For Ba2TbBiO6, E_g = 0.92 eV.

In2Ge2O7 is characterized by a band gap of around 4.43 eV.

It takes approximately 4.0 eV to lift an electron across the band gap of As2O3.

For SrPbO3, E_g = 1.76 eV.

The conduction band of Bi12O15Cl6 lies approximately 2.54 eV above its valence band.

With a band gap of approximately 3.0 eV, AgNb0.35Ta0.65O3 is a semiconductor.

Ca2Sb2O7 exhibits a band gap of 4.02 eV.

BiMn2O5 exhibits a band gap of around 1.2 eV.

What is the band gap of NiO? It is about 3.85 eV.

How wide is the band gap in LaOBr? It's approximately 5.35 eV.